Some typical values of the band-gap energy are 0 eV for ThP, 0 eV for MoP₂, 0 eV for CaPt₃P, 0 eV for PRhTa, 2.44 eV for CsCuPSe₃, 8.3 eV for Ca₂P₂O₇, 8.0 eV for Li₃PO₄, 0 eV for V₃PN, 0 eV for BaOs₄P₁₂ and 1.2 eV for OsP₂.